What is the forbidden gap of TlSbP₂S₆? It is 2.34 eV. The forbidden gap in AgTlSe₂ amounts to approximately 0.72 eV. Tl₂Mo₆Se₆ is metallic, so its forbidden gap is 0 eV. Tl₂SiSe₃ is a semiconductor with a forbidden gap of approximately 2.1 eV. The accepted value for the forbidden gap of Tl₄PbSe₃ is 0.34 eV. Tl₃NbS₄ has a forbidden gap of 2.58 eV. HgTlS₂'s forbidden gap is 1.28 eV. TlTaS₃ is a semiconductor with a forbidden gap of approximately 0.78 eV. Zr₃Tl is a metal (Eg = 0 eV). It takes 1.96 eV to lift an electron across the forbidden gap of Cs₂AgTlCl₆.